Take the band gap of Cu2.03Zn1.04Ge0.66Si0.31Se4 to be around 1.47 eV. For La5Si3, the band gap is zero.